Eg(BaZr0.92Fe0.08O3) = 3.2 eV.

ZrZn2 is metallic, so its bandgap is 0 eV.